With a band gap of around 0.38 eV, ScNiSb is a narrow-gap material. FeNiSb6 has a 0.16 eV band gap.